Experimental results

As measured, RbAg5S3 (P-62c, 296 K) is found to have a unit cell of a = 13.296 Å, c = 8.006 Å, 22.70 Å³ per atom.

As measured, MgSiO3 (Pbca) is found to have a unit cell of a = 5.179 Å, b = 18.227 Å, c = 8.819 Å, 10.41 Å³ per atom.

Bi0.51Sb1.49S3 (Pnma) was studied experimentally, and its unit cell equals a = 11.26 Å, b = 3.87 Å, c = 11.21 Å.

Ce4CdPd (F-43m, powder) was studied experimentally, and its unit cell equals a = 14.23 Å.

MnCrF5 (C2/c) was studied experimentally, and its unit cell equals 12.86 Å³ per atom.

H4C4SN2 (P21/c, 130 K) was studied experimentally, and its unit cell equals 10.94 Å³ per atom.

As measured, NaMgF3 (Pnma, 300 K) is found to have a unit cell of a = 5.489 Å, b = 7.669 Å, c = 5.362 Å, 11.29 Å³ per atom.

As measured, Ga3Bi5Cl12 (R3c) is found to have a unit cell of a = 11.814 Å, c = 29.974 Å, 30.19 Å³ per atom.